Consider FeAgO₂, which has a gap of 1.82 eV. BaV₂SeO₈ (Eg = 2.13 eV) is a semiconductor. For Sr₅Nb₄O₁₅, the gap is about 4.04 eV. Take the gap of LiNb0.11Ta0.89O3 to be 4.01 eV.